{"formula": "TiC (Fm-3m, powder): Pressure derivative of the volumetric thermal expansion coefficient of TiC at constant temperature, (dα_V/dP)_T, from a high-temperature Birch-Murnaghan fit (K0' fixed at 4) to P-V-T data up to 8.1 GPa and 300-1273 K; negative means the expansion coefficient falls under compression (uncertainty ±1.14 in the same unit)", "source": "measured", "value [1e-7 1/(K GPa)]": -3.62}